composition, source, value [cm-1]
"CdTe (F-43m, film, 300 K): Frequency of the ZnTe-like longitudinal optical (LO) phonon in Cd1-xZnxTe at x = 0.06; it rises with Zn fraction x", measured, 177
"SrTiO3 (Pm-3m, powder): Measured room-temperature Raman shift of the Ni-induced local band assigned to oxygen breathing around six-fold coordinated Ni on a Ti site with no adjacent oxygen vacancy, in SrTiO3 with 6% of Ti replaced by Ni (absolute frequency; the band is absent in undoped SrTiO3)", measured, 805
"SiC (P63mc, 4-layer polytype, 295 K): Wavenumber of the zone-centre LO Raman mode of 4H-SiC under 50 GPa of quasi-hydrostatic compression at room temperature, raised from 964 cm-1 at ambient pressure", measured, 1128.5
"ZnS (F-43m, 4 K): Photon energy of the zero-phonon line of the internal d-d emission (5E to 5T2) of dilute Cr2+ on a Zn site in ZnS at about 4 K; lower line of a doublet whose other line is at 5216 cm-1", measured, 5211
"Al2O3 (R-3c, film): Frequency of the highest infrared-active Eu transverse optical phonon with 63% of Al replaced by Ga (down from 633.6 cm-1 in pure sapphire)", measured, 590
"NaCl (Fm-3m, 4.2 K): Frequency of the lowest of five far-infrared resonant modes assigned to F-F pairs in NaCl with 1.8 mol% of Cl replaced by F, at 4.2 K (an absolute frequency, not a shift)", measured, 32.7